Ag2SrGeS4 is characterized by a band gap of 1.73 eV. The valence and conduction bands of SrAlSiH are separated by around 0.63 eV.